The conduction band of Hg0.8Cd0.2Te lies 0.17 eV above its valence band. With a bandgap of 2.63 eV, Hg₃Te₂Cl₂ is a semiconductor. Hg₃AsS₄Br is a semiconductor whose bandgap is about 2.43 eV. How wide is the bandgap in mercury gallium sulfide? It's 2.84 eV.